It takes about 3.9 eV to lift an electron across the energy gap of Pb2WO5 (C2/m).

Ho4O4Se3 has an energy gap of 1.34 eV.